| composition | value [meV per % N], measured |
|---|---|
| InSb (F-43m, film, 300 K): Decrease of the room-temperature band gap of InSb1-xNx per 1% of Sb atoms replaced by N, for x up to 1.13% (positive means the gap narrows; ±5 meV per %) | 79 |